Bandgap
- Ag2PbGeS4: 1.68 eV
- ScNb(PbO3)2: 3.2 eV
- Ca3PbN: 0 eV
- PbGeS3: 2.57 eV
- Pb3Yb: 0 eV
- PbTl2: 0 eV
- KPb2C2O6F: 3.9 eV
- Cs4PbI6: 3.38 eV
- SnPbO3: 2.8 eV
- lead dioxide: 1.7 eV